How wide is the bandgap in GdPdBi? It's 0.08 eV.

Consider palladium diphosphide, which has a bandgap of about 0.65 eV.

Pd5P2 is a metal, with no bandgap.

Palladium monotelluride is metallic, so its bandgap is 0 eV.

Pd0.5Co0.5 is a metallic conductor, and has no bandgap.

LaPd2B2C is a metal, with no bandgap.

PdTh2 has no bandgap: it is a metal.

Pd17Se15 has no bandgap: it is a metal.

AsPd2 is a metal, with no bandgap.

The bandgap in PdSSe amounts to about 0.65 eV.